Table 8. Band gap of some solids
Material	Eg (eV)
Yb2Ni12P7	0
NiHf2	0
strontium nickel tungstate (Sr2NiWO6)	3.17
U6Ni	0
trinickel boride (Ni3B)	0
Ni2SnU2	0